InMo6Se8 has a band gap of 0 eV. It is a metal. NdMo6S8 is a metal ($E_g$ = 0 eV). Mo3C2 has no band gap: it is a metal. The band gap of Tc3Mo is 0 eV, as it is metallic. The band gap of MoWC2 is 0 eV, as it is metallic. What is the band gap of magnesium molybdate (MgMoO4)? It is 4.97 eV. Another example is MoH2Te2O8, with a band gap of approximately 3.39 eV. The valence and conduction bands of Bi2Mo0.94W0.06O6 are separated by approximately 2.56 eV. Mo8Ga41 has a band gap of 0 eV. It is a metal. Dibismuth trimolybdenum dodecaoxide's band gap is around 2.88 eV.